Silicon arsenide (SiAs) exhibits a band gap of about 1.45 eV.

LaSi5 is a metal, with no band gap.

$E_g$(europium(II) orthosilicate (Eu2SiO4)) = 2.5 eV.

LaPtSi is a metal, with no band gap.

CoNb4Si is metallic, so its band gap is 0 eV.

Cu2ZnSn0.5Si0.5S4 is a semiconductor. Its band gap is approximately 1.7 eV.